| Crystal | Band gap (eV) |
|---|---|
| BaHgSnS4 | 2.77 |
| Ba0.928Ca0.072Si2 | 1.17 |
| Ba3Zn6(TeO6)(Si2O7)2 | 4.4 |
| BaHf0.176Zr0.824S3 | 1.88 |